Ag2BiO3 is characterized by a forbidden gap of 1.25 eV.

Ag is a metal, with no forbidden gap.

AgTe3 is a metal (E_g = 0 eV).

E_g(AgIO4) = 1.69 eV.

Another example is Cs1.96K0.04AgBiBr6, with a forbidden gap of about 1.75 eV.

The accepted value for the forbidden gap of K2Ag2SnS4 is approximately 2.66 eV.